For Li₂NiSn₃S₈, E_g = 1.35 eV.

CdCNi₃ is metallic, so its bandgap is 0 eV.

CeNi₂Sn₂ has no bandgap: it is a metal.

TmNiSb is a narrow-gap material whose bandgap is 0.26 eV.